Laboratory data

When KCl0.6Br0.4 (Fm-3m) is measured, the unit cell is a = 6.414 Å.
When Bi4Te5 (P-3m1, powder) is measured, the unit cell is c = 54.341 Å.
When C (P63/mmc, polycrystal) is measured, the unit cell is a = 2.518 Å, c = 4.178 Å.
Researchers measured Li8Ce7Ge10 (Cmmm, 200 K) and found that its unit cell is a = 6.916 Å, b = 33.667 Å, c = 4.464 Å, 20.79 Å³ per atom.
When Pb2O3 (P21/c) is measured, the unit cell is 15.28 Å³ per atom.
Researchers measured NaCu3Ru4O12 (Im-3, powder, 295 K) and found that its unit cell is a = 7.386 Å.
Researchers measured Li2ZnGe (F-43m) and found that its unit cell is a = 6.14 Å.
When H10PtC6N2Cl2 (P21/c, 293 K) is measured, the unit cell is 11.60 Å³ per atom.
Researchers measured Y0.58La0.42 (P63/mmc) and found that its unit cell is a = 3.702 Å, c = 5.905 Å.
Researchers measured Ba2GdInTe5 (Cmc21, 153 K) and found that its unit cell is c = 14.078 Å.
Researchers measured Ba2CuIO2 (P21/m) and found that its unit cell is 28.10 Å³ per atom.
Researchers measured Ti(CoO2)2 (Fd-3m, 295 K) and found that its unit cell is a = 8.454 Å.